Caesium triiodide (CsI3)'s band gap is approximately 1.79 eV.

With a band gap of 1.79 eV, bismuth oxide iodide is a semiconductor.